Gap
- scandium monosulfide (ScS): 0 eV
- sodium orthothiostannate (Na₄SnS₄): 3.25 eV
- niobium disulphide (NbS₂): 0 eV
- rhenium sulfide selenide (ReSeS): 1.39 eV